Li4CdSn2S7 ($E_g$ = 2.59 eV) is a semiconductor.

CdIn2Se2S2 has a band gap of about 1.95 eV.

CdGeAs2 ($E_g$ = 0.53 eV) is a semiconductor.

CdSnSBr2 is characterized by a band gap of around 2.72 eV.

Consider CdP4, which has a band gap of 1.0 eV.

Cd is metallic, so its band gap is 0 eV.

BaCd2P2 has a 1.46 eV band gap.

$E_g$(K2Cd3Te4) = 2.26 eV.

AgCd2GaSe4 is a semiconductor whose band gap is 1.7 eV.

CdTl2SnSe4 is known to have a band gap of 1.39 eV.